Table 3. Band-gap energy of some solids
Material	E_g (eV)
B₄Rh₄Th	0
ThNi₂B₂C	0
B₆Th	0
ThPt₂	0
PtTh	0
thorium disilicide (ThSi₂)	0